Another example is CeV2BiO8, with a gap of approximately 1.69 eV.

How wide is the gap in Ca5Mg4(VO4)6? It's around 2.59 eV.

Vanadium beryllide (VBe12) is a metal ($E_g$ = 0 eV).

V3In is a metallic conductor, and has no gap.

YVO3 is characterized by a gap of 1.7 eV.

What is the gap of Lu0.5Tb0.5VO4? It is about 3.0 eV.